It takes about 2.6 eV to lift an electron across the band gap of Mg3As2.

What is the band gap of LaMgZn2? It has none, as it is a metal.

CeMg3 is metallic, so its band gap is 0 eV.

Mg0.27Zn0.73O and MgF2 have band gaps of 3.92 and 12.2 eV, respectively.

Mg10Ir19B16 is a metallic conductor, and has no band gap.

Take the band gap of CaMg2N2 to be about 3.2 eV.

Na4MgSi2Se6 exhibits a band gap of approximately 2.85 eV.

Mg(ScSe2)2 is a semiconductor with a band gap of 2.3 eV.

Mg3P2 is known to have a band gap of about 1.6 eV.